Laboratory data

By experiment, one obtains for SrAl2Se4 (Cccm) a unit cell of a = 6.27 Å.
Measurements on SF6 (P-3m1) yield a unit cell of a = 8.01 Å, c = 4.83 Å, 12.78 Å³ per atom.